| Material | Gap (eV) |
|---|---|
| Cu2ZnSiTe4 | 1.47 |
| Zn5CdSe6 | 2.43 |